Some typical values of the band gap are 3.32 eV for Ti0.99Sn0.01O2, 3.25 eV for CsBa2Nb3O10, 2.7 eV for SrGeO3 (Pm-3m), 1.76 eV for BiOBr0.375I0.625, 3.18 eV for Ti0.993V0.007O2, 7.08 eV for GdAl3(BO3)4, 8.0 eV for KClO3, 5.3 eV for BaZrO3, 4.77 eV for K2Cd(SeO3)2 and 3.5 eV for CsAl0.33W1.67O6.